Band gap
- CuBi(PSe3)2: 1.2 eV
- trinickel tetraselenide (Ni3Se4): 0 eV
- HfS1.66Se0.34: 1.73 eV
- Li2CdGeSe4: 2.5 eV